Take the energy gap of calcium orthovanadate to be about 3.55 eV.

V3Ir is metallic, so its energy gap is 0 eV.

Copper(II) orthovanadate's energy gap is about 2.0 eV.

Pentavanadium trisilicide has an energy gap of 0 eV. It is a metal.

ScV0.5P0.5O4 has an energy gap of approximately 3.46 eV.

YVSe2O8 exhibits an energy gap of around 2.7 eV.

For TaV2, the energy gap is zero.

Another example is lanthanum vanadite (LaVO3), with an energy gap of approximately 1.1 eV.

Take the energy gap of thulium vanadate (TmVO4) to be 3.7 eV.

V3As is metallic, so its energy gap is 0 eV.